Hg3S2I2 is known to have a bandgap of approximately 2.25 eV. CdS (wurtzite) is a semiconductor. Its bandgap is 2.42 eV. HfS1.81Te0.19 has a bandgap of 0.88 eV. $E_g$(Tl3AsS4) = 1.8 eV. CsCuZrS3 possesses a bandgap of around 1.42 eV. It takes around 3.4 eV to lift an electron across the bandgap of Li0.6Ag0.4GaS2.